Measured properties

When ZnGeP2 (I-42d, at 10500 nm, in the basal plane) is measured, the refractive index is 3.1.
Researchers measured CoCO3 (R-3c, at 589 nm, along c) and found that its refractive index is 1.6.
Researchers measured RbCdCl3 (Pnma, powder, at 589 nm, greatest principal value) and found that its refractive index is 1.7.
When Na2SO4 (Fddd, at 589 nm, greatest principal value) is measured, the refractive index is 1.5.
When Si (Fd-3m, at 1543 nm, diamond) is measured, the refractive index is 3.5.
When ScAlMgO4 (R-3m, at 589 nm, YbFe2O4 type, along c) is measured, the refractive index is 1.8.
Researchers measured Al2O3 (R-3c, along c) and found that its refractive index is 1.7.
Researchers measured InBO3 (R-3c, in the basal plane) and found that its refractive index is 1.8.